SrSn(PO4)2 is a wide-gap material with a band gap of 3.76 eV. With a band gap of approximately 1.91 eV, GaAs0.6P0.4 is a semiconductor. AlP has a 2.45 eV band gap. LiZnP (Eg = 2.04 eV) is a semiconductor. Consider Sn3PO4F3, which has a band gap of around 4.31 eV. The band gap of Si4P4Ru is 1.9 eV.